For Cs2TiBr2I4, E_g = 1.04 eV. The bandgap in HgI2 (tetragonal) amounts to about 2.13 eV.